What is the band gap of SrNiSn3? It has none, as it is a metal.

The band gap in Cu2BaSnSe2S2 amounts to about 1.63 eV.

The band gap of Nb4Sn is 0 eV, as it is metallic.

Sn1.03Te is a narrow-gap material with a band gap of 0.21 eV.